Reported measurements

Researchers measured BaH2 (Pnma, 298.15 K) and found that its formation enthalpy is -179 kJ/mol.

When Al2Si2H4O9 (P1, powder, 298 K) is measured, the formation enthalpy is -4120 kJ/mol.

When FePt3 (Pm-3m) is measured, the formation enthalpy is -83 kJ/mol.

When BiSI (Pnma, powder, 298 K) is measured, the formation enthalpy is -121 kJ/mol.

When BiSI (Pnma, powder, 298 K) is measured, the formation enthalpy is -116 kJ/mol.

Researchers measured SrO (Fm-3m, 298 K) and found that its formation enthalpy is -592 kJ/mol.

Researchers measured CsF (Fm-3m, 298.15 K) and found that its formation enthalpy is -553 kJ/mol.

When Cs2UCl6 (P-3m1, 298 K) is measured, the formation enthalpy is -1990 kJ/mol.

When RbMoF6 (R-3, 298 K) is measured, the formation enthalpy is -2100 kJ/mol.

When Ta2C (P-3m1, powder, 298 K) is measured, the formation enthalpy is -200 kJ/mol.

Researchers measured MgH4(ClO)2 (C2/m, 298.15 K) and found that its formation enthalpy is -1280 kJ/mol.

When InNi (P6/mmm, 298.15 K) is measured, the formation enthalpy is -47 kJ/mol.